Hg0.8Cd0.2Te
Band gap: 0.17 eV

Ba2Cd2Cu2S5
Band gap: 2.21 eV

Cd0.45Mg0.55Se
Band gap: 2.82 eV

SrCdSnS4
Band gap: 2.05 eV

Cd0.99Be0.01Te
Band gap: 1.53 eV

CdAg2(PS3)2
Band gap: 2.49 eV

Zn5CdSe6
Band gap: 2.43 eV

CdTl2Se4
Band gap: 0.84 eV

CdLa2O2Se2
Band gap: 3.3 eV

Cd0.877Zn0.123Te
Band gap: 1.58 eV